Going from EuS to Ag₂SO₃, the band gap rises from 1.65 eV to 3.31 eV.

What is the band gap of CuV₂S₄? It has none, as it is a metal.

BaHf0.54Zr0.46S3 possesses a band gap of around 1.94 eV.